IrS₂ exhibits a bandgap of 0.9 eV. What is the bandgap of HfIrSi? It has none, as it is a metal. The conduction band of CuIr₂S₄ lies about 0.15 eV above its valence band. SmInO₃ is known to have a bandgap of 4.12 eV.